Laboratory data

## Sr2CoTeO6 (P21/c, powder): Temperature of the continuous octahedral-tilt transition from P21/n (below) to I2/m (above) with 50% of the Co replaced by Fe; undoped Sr2CoTeO6 is still P21/n at room temperature, so Fe lowers it
Lab-measured results
value: 160 K

## AlFeCo2 (Fm-3m): Ferromagnetic Curie temperature of L21 Co2FeAl with 20% of the Fe replaced by Cr: 1041 K, lowered from 1170 K without Cr
Lab-measured results
value: 1041 K

## BaTiO3 (R3m, polycrystal): Ferroelectric Curie temperature (approximate; second-order transition from cubic paraelectric to rhombohedral ferroelectric) with 13% of Ti replaced by Zr (pure BaTiO3 orders at about 404 K)
Lab-measured results
value: 345 K

## CrBO3 (R-3c): Antiferromagnetic ordering temperature of CrBO3 with no Fe, the unchanged end of the calcite-type Cr1-yFeyBO3 series (y = 0)
Lab-measured results
value: 11 K

## TiCoO3 (R-3): Antiferromagnetic ordering (Néel) temperature of pure CoTiO3, with no Co replaced by Ni
Lab-measured results
value: 38 K

## Mn(BiTe2)2 (R-3m, film, 3 layers): Néel temperature of a three-septuple-layer MnBi2Te4 flake, ferromagnetic layers coupled antiferromagnetically (25 K in the bulk)
Lab-measured results
value: 18 K

## CuSiO3 (Pmma, powder): Néel temperature (long-range antiferromagnetic order of the Cu spin chains, with no spin-Peierls transition) of CuSi1-xGexO3 at x = 0, the Ge-free end member CuSiO3
Lab-measured results
value: 7.9 K

## MnSi (P213, polycrystal): Helimagnetic ordering temperature of MnSi with 10.5% of the Si replaced by Ge, from magnetization in 100 Oe; raised from 29.5 K in pure MnSi
Lab-measured results
value: 42.3 K